Experimental results

Tb2TeO2 (I4/mmm) by measurement -> unit cell a = 3.939 Å, c = 12.454 Å, 19.32 Å³ per atom
In2Ag (I4/mcm) by measurement -> unit cell a = 6.881 Å, c = 5.62 Å, 22.17 Å³ per atom
SrSb2O6 (P-31m, 294 K) by measurement -> unit cell a = 5.272 Å, c = 5.366 Å, 14.35 Å³ per atom
SnPd2 (Pnma) by measurement -> unit cell c = 8.11 Å
ThTl (Pbcm) by measurement -> unit cell a = 10.77 Å, b = 9.932 Å, c = 6.554 Å, 29.21 Å³ per atom
Ba0.2Sr0.8MoO4 (I41/a) by measurement -> unit cell a = 5.43 Å
C3H12BN (R3m, 150 K) by measurement -> unit cell a = 9.079 Å, c = 5.892 Å, 8.25 Å³ per atom
Sr2MgWO6 (I4/m, powder, 295 K) by measurement -> unit cell a = 5.588 Å, c = 7.945 Å
ScH10N3O14 (P-1, 173 K) by measurement -> unit cell 10.17 Å³ per atom
Bi2NiMnO6 (C2, powder, monoclinic rock-salt ordered double perovskite, 300 K) by measurement -> unit cell a = 9.465 Å, b = 5.423 Å, c = 9.543 Å
SiO2 (Cmc21, 298 K) by measurement -> unit cell a = 7.383 Å, b = 18.412 Å, c = 13.791 Å, 17.36 Å³ per atom
SrIrO3 (Pnma, orthorhombic perovskite, Pbnm setting) by measurement -> unit cell a = 5.56 Å, b = 5.58 Å, c = 7.89 Å